Li2O2 has a 3.0 eV band gap. The band gap in Bi2ZnOB2O6 amounts to around 3.03 eV. With a band gap of about 3.8 eV, Ba5Nb4O15 is a wide-gap material. Consider BaIn2O4, which has a band gap of 2.8 eV.